Band gap
- ZrTiO4: 3.65 eV
- Y2Ta2O5N2: 2.2 eV
- Gd2FeSbO7: 2.15 eV
- Ca0.95Mn0.05MoO4: 3.76 eV
- BeAl2O4: 9.0 eV
- VO2: 0.65 eV